Some typical values of the band gap are 0.08 eV for Ag2SnTe3, 4.0 eV for Li2SnTeO6, 2.14 eV for Ga2Sn2S5, 0.38 eV for Ge0.825Sn0.175, 1.56 eV for Cs2Sn2Br3I3 and 0.21 eV for Sn1.03Te.